Experimental results

CaCO3 (R-3c, load 0.98 N) | measured | Vickers hardness 1.08 GPa
Ir0.993Pt0.009Os0.006Sb0.993S0.993 (P213, load 0.098 N) | measured | Vickers hardness 14.9 GPa
Ag3SbS3 (R3c, load 0.49 N) | measured | Vickers hardness 1.05 GPa
NbB2 (P6/mmm) | measured | Vickers hardness 23.2 GPa
TiCr2 (P63/mmc, 4-layer polytype, polycrystal, load 4.9 N) | measured | Vickers hardness 8.77 GPa
MoB (I41/amd, load 0.49 N) | measured | Vickers hardness 23 GPa
Ta4AlC3 (P63/mmc, polycrystal) | measured | Vickers hardness 5.1 GPa
V5SiB2 (I4/mcm) | measured | Vickers hardness 20 GPa
Cr3Si (Pm-3n, load 4.9 N) | measured | Vickers hardness 11.9 GPa
CrB (Cmcm, (110) face, load 1.96 N) | measured | Vickers hardness 23.1 GPa
Nb0.553Mo0.447 (Im-3m, load 9.81 N, 300 K) | measured | Vickers hardness 3.46 GPa
ReB2 (P63/mmc, polycrystal, load 0.49 N) | measured | Vickers hardness 40.45 GPa
RuB2 (Pmmn) | measured | Vickers hardness 19.2 GPa
HoB12 (Fm-3m, load 0.49 N) | measured | Vickers hardness 28.4 GPa
LuMn2Si2 (I4/mmm, (001) face) | measured | Vickers hardness 6.1 GPa
MnB4 (P21/c) | measured | Vickers hardness 35.3 GPa